As measured, VB2 (P6/mmm) is found to have a Vickers hardness of 20.9 GPa.
TaC (Fm-3m) was studied experimentally, and its Vickers hardness equals 16.7 GPa.
Nb (Im-3m, polycrystal, load 9.81 N, 300 K) was studied experimentally, and its Vickers hardness equals 0.726 GPa.
As measured, Nb0.958Mo0.042 (Im-3m, load 9.81 N, 300 K) is found to have a Vickers hardness of 1.33 GPa.
NiSb (P63/mmc, load 0.98 N) was studied experimentally, and its Vickers hardness equals 5.1 GPa.
ReB2 (P63/mmc) was studied experimentally, and its Vickers hardness equals 30.4 GPa.
As measured, CuBiSeO (P4/nmm, polycrystal) is found to have a Vickers hardness of 1.78 GPa.
As measured, Zn (P63/mmc, polycrystal) is found to have a Vickers hardness of 0.294 GPa.
LaB6 (Pm-3m, polycrystal, load 98 N) was studied experimentally, and its Vickers hardness equals 16.3 GPa.
Pt0.441Rh0.559 (Fm-3m) was studied experimentally, and its Vickers hardness equals 1.06 GPa.
Ag2Se0.6S0.4 (P21/c, load 2.94 N) was studied experimentally, and its Vickers hardness equals 0.331 GPa.
As measured, PbSe (Fm-3m, polycrystal) is found to have a Vickers hardness of 0.44 GPa.